NbPS has a bandgap of 0 eV. It is a metal. The conduction band of CsAgPSe3 lies 2.55 eV above its valence band. PrOs4P12 is a metallic conductor, and has no bandgap. NbPRh is a metallic conductor, and has no bandgap. Lanthanum(III) phosphate's bandgap is about 8.7 eV. Dimanganese phosphide (Mn2P) has no bandgap: it is a metal.